Table 8. Band-gap energy of some solids
Material	E_g (eV)
Nb4Sn	0
Cs2ZnSn3Se8	2.12
SnB2O3F2	5.1
Na3Sn2ClF6	3.88
copper manganese tin sulfide (Cu2MnSnS4)	1.59
AgInSnSe4	0.94
Cu2BaSnSe3S	1.55
Ag2SnSe3	0.81
zirconium nickel tin (ZrNiSn)	0.46
SnS1.7Se0.3	1.87